Yttrium tetraboride (YB4) is a metal, with no energy gap. MoC0.5B0.5 is a metal, with no energy gap. Hafnium diboride has no energy gap: it is a metal. Iron hemiboride (Fe2B) has an energy gap of 0 eV. It is a metal. For magnesium diboride (MgB2), the energy gap is zero. For AlSnBO4, Eg = 3.73 eV. Ca2BN2Cl (Eg = 3.99 eV) is a wide-gap material. The energy gap of LuRuB2 is 0 eV, as it is metallic. Dinickel boride (Ni2B) has an energy gap of 0 eV. It is a metal. Ca3B6Rh8 has an energy gap of 0 eV. It is a metal.